Ag₃AuSe₂ exhibits a forbidden gap of 0.9 eV.

The forbidden gap is 0.9 eV in KZrCuSe₃, against 0.26 eV in (TaSe₄)₂I.

The forbidden gap is 3.72 eV in Ag₂SeO₃, against 3.52 eV in Sr₃GeOSe₄.

LaSbSe₂O has a 1.0 eV forbidden gap.

Li₂In₂GeSe₆ (Eg = 2.3 eV) is a semiconductor.

SnSe0.7Te0.3 is a semiconductor. Its forbidden gap is approximately 0.64 eV.

It takes about 1.38 eV to lift an electron across the forbidden gap of La₂Mn₂Se₂O₃.

HfS1.66Se0.34 is a semiconductor with a forbidden gap of about 1.73 eV.